Table 2. Band gap of some solids
Material	Eg (eV)
strontium hexaaluminate	7.6
Pr0.5Sr0.5MnO3	0.3
Zn2BHO4	5.33
lithium metavanadate (LiVO3)	3.1